| composition | unit cell, lab-measured |
|---|---|
| Ba0.3Eu0.7TiO3 (Pm-3m, 300 K) | a = 3.932 Å |
| Er2Zr2O7 (Fm-3m) | a = 5.201 Å |
| Sr0.875La0.125CuO2 (P4/mmm, film) | a = 3.968 Å, c = 3.408 Å |
| Ba0.5Sr0.5Ti0.6Zr0.4O3 (Pm-3m) | a = 4.048 Å |
| TaCr2 (P63/mmc) | a = 4.925 Å, c = 8.062 Å, 14.11 Å³ per atom |
| H4C2SO (P21/c, 110 K) | 9.87 Å³ per atom |
| Cs3CrF7 (P4/mbm) | a = 8.39 Å, c = 6.247 Å, 19.99 Å³ per atom |
| CsBePO4 (Pnma) | a = 8.713 Å, b = 5.147 Å, c = 8.836 Å, 14.15 Å³ per atom |
| MoIr (Pmma) | a = 4.429 Å, b = 2.752 Å, c = 4.804 Å, 14.64 Å³ per atom |
| CsLuCdTe3 (Cmcm, 293 K) | a = 4.444 Å, b = 16.841 Å, c = 11.672 Å, 36.40 Å³ per atom |
| C14H16N8O4Pt (P-1, 150 K) | 10.41 Å³ per atom |
| C7H5N (C2/c, 123 K) | 10.85 Å³ per atom |